RbSnAsS₅ possesses a forbidden gap of around 2.07 eV.

What is the forbidden gap of In0.99Ga0.01As? It is 0.41 eV.

The valence and conduction bands of As₂Se₃ are separated by 2.1 eV.

LaFe₂As₂ has a forbidden gap of 0 eV. It is a metal.